Laboratory data

## As (R-3m, for ⁷⁵As, at room temperature, by pulsed nuclear quadrupole resonance, on a powder, for As)
Lab-measured results
NQR frequency: 22.72 MHz